For Cu₃HoS₃, the forbidden gap is around 1.65 eV.

The forbidden gap in Nd₂S₃ amounts to around 2.65 eV.

The valence and conduction bands of Na₂ZnGe₂S₆ are separated by 3.25 eV.

Cu3NbS3.4Se0.6 is characterized by a forbidden gap of approximately 2.44 eV.